$E_g$(RuP4) = 0.38 eV. KH2PO4 is an insulator with a bandgap of 7.0 eV. Take the bandgap of Na6Pb3(PS4)4 to be 2.7 eV. The bandgap of InAs0.66P0.34 is about 0.7 eV. Rh2P is a metal, with no bandgap. The valence and conduction bands of InAs0.81P0.19 are separated by about 0.56 eV.